Sr3Fe2Cl2O5 is a semiconductor whose gap is about 2.2 eV. For Tb4Ti(SeO)4, E_g = 0.33 eV. Bi4O7 has a wider gap (1.82 eV) than LaZnPO (1.5 eV). The valence and conduction bands of Gd2SiO5 are separated by around 5.95 eV. What is the gap of Ba2TeO? It is 2.93 eV.